| compound | unit cell, measured |
|---|---|
| H10C6N2O (P21/c, 296 K) | 8.99 Å³ per atom |
| KVCdO4 (P21/c, 293 K) | 15.03 Å³ per atom |
| ErPt3 (Pm-3m, powder) | a = 4.052 Å |
| K2CaC2O6 (R-3m) | a = 5.387 Å, c = 18.16 Å, 13.83 Å³ per atom |
| C13H8S (P21/c, 293 K) | 10.86 Å³ per atom |
| InP (F-43m, powder, zinc blende) | a = 5.868 Å |
| Ni0.2475Co0.2475Fe0.2475Cr0.2475Pd0.01 (Fm-3m, fcc solid solution, 300 K) | a = 3.577 Å |
| C6H4BrNO (P21, 100 K) | a = 6.436 Å, b = 3.837 Å, c = 12.878 Å |
| NaSn2F5 (P42/nbc) | a = 9.02 Å, c = 13.685 Å, 17.40 Å³ per atom |
| Al2SiO5 (P-1, 298 K) | 9.17 Å³ per atom |
| TiB2 (P6/mmm, polycrystal) | a = 3.027 Å, c = 3.23 Å |
| DyFe2Ge2 (I4/mmm) | a = 3.957 Å, c = 10.449 Å, 16.36 Å³ per atom |
| Cs4Mo5P2O22 (C2221, 296 K) | a = 6.622 Å, b = 20.485 Å, c = 17.748 Å, 18.24 Å³ per atom |
| NH10CdC3PO7 (Cc, 153 K) | 8.83 Å³ per atom |
| BaPHO4 (Pnma) | a = 14.195 Å, b = 17.214 Å, c = 4.609 Å, 13.41 Å³ per atom |
| CdH6C6BrNO3 (P-1, 296 K) | 12.29 Å³ per atom |